| Crystal | Eg (eV) |
|---|---|
| Zn₄B₆O₁₂Se | 4.42 |
| Cs₃BAs₂ | 1.8 |